Yb2Ni12As7 has a band gap of 0 eV. It is a metal.

Ag3AsO4 has a band gap of 1.55 eV.

It takes around 2.08 eV to lift an electron across the band gap of AsI3.

Ba2As1.25Sb0.75S5 ($E_g$ = 1.82 eV) is a semiconductor.